Gap
- BaAl₂S₄: 4.1 eV
- BaTiS₃: 0.3 eV
- Ba₃GeO: 0.58 eV
- BaGe₂: 1.0 eV
- BaTa₂V₂O₁₁: 2.36 eV
- Ba₂BiInSe₅: 1.4 eV